Cd2GeO4 is a wide-gap material. Its bandgap is about 3.15 eV.

Take the bandgap of PbCrO4 to be around 2.3 eV.

The bandgap of VOCl is approximately 2.0 eV.

The bandgap in FeCr2O4 amounts to 2.5 eV.

CeTi2O6 has a bandgap of 2.7 eV.

The bandgap in Sr2TiO3F2 amounts to approximately 3.36 eV.